Zn2Te3O8 has a 3.75 eV band gap. BiPdTe has a band gap of 0 eV. It is a metal.